Thorium(IV) nitride (Th3N4) (Eg = 1.7 eV) is a semiconductor.

The band gap of Pu2TeO2 is 0.65 eV.

The conduction band of lanthanum copper oxytelluride (LaCuOTe) lies around 2.31 eV above its valence band.

The accepted value for the band gap of Hg3Te2UCl6 is approximately 2.6 eV.